Band gap
- BaFMgBi: 0.9 eV
- Nb3O7F: 3.39 eV
- BaF2: 10.59 eV
- Pb2Ti4O9F2: 3.0 eV
- RbCaF3: 10.9 eV
- GaF3: 9.8 eV
- PbClF: 5.2 eV
- NH4Be2BO3F2: 8.12 eV
- CH6BF4N3: 6.42 eV
- Bi7O5F11: 4.05 eV